Values from experiment

As measured, MnCO3 (R-3c) is found to have an elastic constant C33 of 133 GPa.